LaRuSi3
Gap: 0 eV

La2Au3Sn6
Gap: 0 eV

SrLaCuS3
Gap: 1.86 eV

LaZnAsO
Gap: 1.5 eV

LaIr5
Gap: 0 eV

LaVO3
Gap: 1.1 eV

La4Sb3
Gap: 0 eV

Ba2LaBiO6
Gap: 1.6 eV

LaFS0.51Se0.49
Gap: 2.35 eV

La2Mn2Se2O3
Gap: 1.38 eV